{"formula": "NaCuO (I4/mmm)", "source": "measured", "unit cell": "a = 8.861 Å, c = 4.666 Å, 15.27 Å³ per atom"}
{"formula": "C6ON4 (P21/c, 100 K)", "source": "measured", "unit cell": "14.86 Å³ per atom"}
{"formula": "Li2Eu1.564K0.436Nb3O10 (I4/mmm, 293 K)", "source": "measured", "unit cell": "a = 3.956 Å, c = 26.353 Å"}
{"formula": "NdB3O6 (C2/c)", "source": "measured", "unit cell": "10.18 Å³ per atom"}
{"formula": "Co0.667Ni0.333 (Fm-3m)", "source": "measured", "unit cell": "a = 3.544 Å"}
{"formula": "HgN3 (P21/c)", "source": "measured", "unit cell": "a = 3.579 Å"}
{"formula": "UTe6O6F30 (C2/m)", "source": "measured", "unit cell": "18.12 Å³ per atom"}
{"formula": "ZrFe6Ge6 (P6/mmm)", "source": "measured", "unit cell": "a = 5.041 Å, c = 8.027 Å, 13.59 Å³ per atom"}